Mn2As4H32S16N8 has a 2.31 eV band gap. The valence and conduction bands of H2 are separated by around 15.0 eV.